Ba2GaSe4 is a semiconductor whose band gap is 1.63 eV.

Take the band gap of GeSe2 to be around 2.5 eV.

Consider BeSe, which has a band gap of 4.2 eV.

LiGaGe2Se6 is known to have a band gap of 2.64 eV.